Band gap
- Ag2HgSnS4: 1.38 eV
- Pb0.93Sn0.07Te: 0.16 eV
- Ba8Sn4S15: 2.31 eV
- AlSnBO4: 3.73 eV
- Cs2SnI5.28Br0.72: 1.29 eV
- TaIrSn: 2.4 eV